{"formula": "NbN0.98 (Fm-3m, film)", "source": "experimental", "Young's modulus [GPa]": 315}
{"formula": "Mo5SiB2 (I4/mcm)", "source": "experimental", "Young's modulus [GPa]": 390.3}
{"formula": "NiAl (Pm-3m)", "source": "experimental", "Young's modulus [GPa]": 188}
{"formula": "TiO2 (P42/mnm)", "source": "experimental", "Young's modulus [GPa]": 285.1}